What is the forbidden gap of UAu2Si2? It has none, as it is a metal.

What is the forbidden gap of Tm? It has none, as it is a metal.

Tm(FeGe)2 is metallic, so its forbidden gap is 0 eV.

CeTmS3 has a 1.3 eV forbidden gap.

TmSbPd is characterized by a forbidden gap of about 0.09 eV.

TmVO4 is a wide-gap material with a forbidden gap of 3.7 eV.

Pd2SnTm is a metal (Eg = 0 eV).

The forbidden gap of TlPb2Br0.5I4.5 is 2.39 eV.

The forbidden gap of TlFeSe2 (0.68 eV) is narrower than that of Tl2Sn(AsSe3)2 (1.08 eV).